Ti0.96Cu0.04O2
Band gap: 3.06 eV

Ti0.993V0.007O2
Band gap: 3.18 eV

GeIrTi
Band gap: 0 eV

Ti(SnO2)2
Band gap: 1.5 eV

RbTiPO5
Band gap: 3.35 eV

Sr0.95Ti0.95Cu0.05O3
Band gap: 3.27 eV

Fe2TiO5
Band gap: 2.2 eV

Nb0.875Ti0.125
Band gap: 0 eV

Ti2Rh
Band gap: 0 eV

Ti4O7
Band gap: 0.25 eV